It takes around 3.1 eV to lift an electron across the band gap of Ba0.6Sr0.4TiO3. Ti₂AlC has no band gap: it is a metal. With a band gap of 3.79 eV, CaLa₄Ti₄O₁₅ is a wide-gap material. The band gap of titanium monosilicide (TiSi) is 0 eV, as it is metallic. CsLa₂Ti₂NbO₁₀ has a band gap of 3.85 eV. With a band gap of approximately 3.7 eV, magnesium titanium trioxide (MgTiO₃) is a wide-gap material. PtTi₃ is metallic, so its band gap is 0 eV. For Ti0.99Cu0.01O2, Eg = 3.08 eV. The conduction band of titanium(III) oxybromide (TiOBr) lies 1.65 eV above its valence band. Ti₆Sn₅ is metallic, so its band gap is 0 eV.